Forbidden gap
- Ni0.5Zn0.5Fe2O4: 2.02 eV
- ZnDy₂S₄: 3.1 eV
- BaZnBi₂: 0 eV
- Zn₂NF: 2.8 eV